{"formula": "ZrPbO3 (Pbam, 300 K)", "source": "measured", "unit cell": "a = 5.888 Å, b = 11.771 Å, c = 8.226 Å, 14.25 Å³ per atom"}
{"formula": "Na5FeO4 (Pbca)", "source": "measured", "unit cell": "a = 5.974 Å, b = 18.082 Å, c = 10.334 Å, 13.95 Å³ per atom"}
{"formula": "LiIO3 (P63)", "source": "measured", "unit cell": "a = 5.478 Å, c = 5.17 Å, 13.44 Å³ per atom"}
{"formula": "C6H15O7N3 (C2/c, 293 K)", "source": "measured", "unit cell": "8.52 Å³ per atom"}
{"formula": "LuRhPb (P-62m)", "source": "measured", "unit cell": "a = 7.669 Å"}
{"formula": "C9H10NO2S (P-1, 293 K)", "source": "measured", "unit cell": "10.05 Å³ per atom"}
{"formula": "UO2 (Fm-3m, fluorite)", "source": "measured", "unit cell": "a = 5.47 Å"}
{"formula": "SnBi2Te4 (R-3m, powder)", "source": "measured", "unit cell": "a = 4.404 Å, c = 41.623 Å"}